The bandgap of SrGeO3 (Pm-3m) is about 2.7 eV.

Y4O4Se2.83 is a semiconductor with a bandgap of 1.28 eV.